The band gap is 1.2 eV for CuTe₂Cl, 1.88 eV for Cu2CdGeS3.2Se0.8, 0.89 eV for BiCuOS0.5Se0.5, 1.44 eV for RbCuZrS₃, 2.0 eV for Sr₂Cu(ClO)₂ and 1.7 eV for dicalcium cuprate (Ca₂CuO₃).